Band-gap energy
- CePd₂Si₂: 0 eV
- Al₂(FeSi)₃: 0.18 eV
- Si0.096Ge0.882Sn0.022: 0.74 eV
- Na₄MgSi₂Se₆: 2.85 eV
- Ca₃SiO: 0.87 eV
- calcium magnesium silicide: 0.26 eV
- Cu2.06Zn1.02Ge0.57Si0.41Se4: 1.54 eV
- Ba₂Si₅N₈: 4.43 eV
- CeIrSi₃: 0 eV
- vanadium disilicide (VSi₂): 0 eV